V4O7 is a narrow-gap material with a gap of 0.15 eV.

CaBi2Nb2O9 is a wide-gap material with a gap of approximately 3.46 eV.

The gap is 5.79 eV in RbZn2BBr2O3, against 2.6 eV in NaAu(IO3)4.

The gap is 2.3 eV in PbFe12O19, against 0.2 eV in NdNiO3.

The gap of Lu2O3 is around 5.5 eV.

The conduction band of KAl0.33Te1.67O6 lies about 2.05 eV above its valence band.

NaInO2 is characterized by a gap of 3.9 eV.

Fe10Ti10O35 is a semiconductor with a gap of 2.5 eV.